Measurements on Sm (R-3m) yield a Debye temperature of 169 K.
By experiment, one obtains for Cr1.1Fe0.9As (P-62m, calorimetric) a Debye temperature of 360 K.
By experiment, one obtains for YbIn5Co (P4/mmm, calorimetric) a Debye temperature of 216 K.
By experiment, one obtains for MgB2 (P6/mmm, fitted between 20 and 50 K, from the heat capacity's T³ term, on a powder) a Debye temperature of 1050 K.
By experiment, one obtains for MgF2 (P42/mnm, elastic, 173 K) a Debye temperature of 626 K.
Measurements on La(CuGe)2 (I4/mmm, calorimetric) yield a Debye temperature of 350 K.
Measurements on Cs (Im-3m) yield a Debye temperature of 40.5 K.
By experiment, one obtains for CaAgBi (P63mc, calorimetric) a Debye temperature of 185 K.
Measurements on CaCu3(RuO3)4 (Im-3, polycrystal, calorimetric) yield a Debye temperature of 451 K.
Measurements on SrSi2 (P4332, polycrystal, elastic) yield a Debye temperature of 380 K.
Measurements on CaZn2Sb2 (P-3m1, trigonal CaAl2Si2 type, calorimetric) yield a Debye temperature of 234 K.
Measurements on NdGaO3 (Pnma, elastic, 77 K) yield a Debye temperature of 514.2 K.